Table 3. Gap of some solids
Material	Eg (eV)
CaIn2S4	1.98
BaIn2O4	2.8